Values from experiment

formula	unit cell (measured)
C8H12Ag2CdN16 (P-1, 293 K)	9.70 Å³ per atom
Al2Ru (Fddd)	b = 8.015 Å